Another example is RbGaGeS₄, with a forbidden gap of about 3.26 eV. Silver gallium disulfide possesses a forbidden gap of about 2.7 eV. Consider LaFS0.11Se0.89, which has a forbidden gap of 2.23 eV. The valence and conduction bands of BaCoSO are separated by around 1.3 eV. Vanadium tetrasulphide (VS₄) and tin sesquisulfide (Sn₂S₃) have forbidden gaps of 1.0 and 1.1 eV, respectively.